Experimental results

compound	unit cell (experimental)
CuMnPt6 (Pm-3m)	a = 3.881 Å
H3C2OF2 (P21/c, 200 K)	9.04 Å³ per atom
Pr5O9 (P21/c)	14.63 Å³ per atom
Hf0.2Zr0.8C0.82 (Fm-3m)	a = 4.684 Å